Measured properties

H2C2N (Pna21, 240 K) | lab-measured | unit cell a = 11.666 Å, b = 9.487 Å, c = 3.785 Å, 10.47 Å³ per atom